Consider cobalt diphosphide, which has a band gap of 0.34 eV.

Cobalt titanium trioxide (CoTiO3) is known to have a band gap of 2.25 eV.

With a band gap of around 1.46 eV, Co(SiP)3 is a semiconductor.

For lithium cobalt(II) phosphate (LiCoPO4), the band gap is 4.6 eV.